| Material | $E_g$ (eV) |
|---|---|
| SnS0.34Se1.66 | 1.41 |
| UPt2Sn | 0 |
| Sn2S3 | 1.1 |
| CsSnI2Br | 1.4 |
| BaSn5 | 0 |
| Cs2SnCl5.6Br0.4 | 3.87 |
| Ca3Ir4Sn13 | 0 |
| Pb0.97Sn0.03Se | 0.24 |
| Sn(IO3)4 | 3.96 |
| Tl2SnS3 | 1.44 |